For CaMnGe2O6, $E_g$ = 3.44 eV.

Ca2Si5N8's band gap is 4.96 eV.

The band gap of Ca2InN is 0 eV, as it is metallic.

The band gap of Ca3GeO (0.8 eV) is narrower than that of Li3CaMnN3 (1.19 eV).

Ca3N2 is a semiconductor. Its band gap is 1.55 eV.

Another example is Ca2CdP2, with a band gap of about 1.98 eV.

CaTa4O11 possesses a band gap of 4.4 eV.

CaBi3 is a metallic conductor, and has no band gap.

CaCl2 is characterized by a band gap of around 10.5 eV.